{"formula": "Pd0.73842Ag0.26158 (Fm-3m, film)", "source": "experimental", "unit cell": "a = 3.936 Å"}